Experimental results

By experiment, one obtains for CH2O2N3 (P-1, 153 K) a unit cell of 10.45 Å³ per atom.
Measurements on Pb3F8 (C2/c, monoclinic I2/a, I2/a setting, 100 K) yield a unit cell of a = 8.78 Å, b = 7.493 Å, c = 10.196 Å.
By experiment, one obtains for ReH8C6N3O5 (P-1, 292 K) a unit cell of 10.56 Å³ per atom.
By experiment, one obtains for Sr2Ir0.84Rh0.16O4 (I41/a, doped, tetragonal layered perovskite, 100 K) a unit cell of c = 25.767 Å.
By experiment, one obtains for Na2Si2O5 (P21/c) a unit cell of 13.09 Å³ per atom.
By experiment, one obtains for Lu2Sn2O7 (Fd-3m) a unit cell of a = 10.292 Å.
By experiment, one obtains for LiMgVO4 (Cmcm, 293 K) a unit cell of a = 5.628 Å, b = 8.612 Å, c = 6.238 Å, 10.80 Å³ per atom.
By experiment, one obtains for Na2CoScF7 (Imma) a unit cell of a = 7.431 Å.